For CsCdDySe₃, Eg = 2.57 eV.

Sr₂InO₃CuSe is a semiconductor. Its band gap is approximately 1.88 eV.